LiMn2O4 exhibits a band gap of approximately 1.2 eV.

What is the band gap of NiOOH? It is about 1.75 eV.

Nd2Sn2O7 is characterized by a band gap of approximately 3.5 eV.

The band gap of Pr2TeO6 is about 3.7 eV.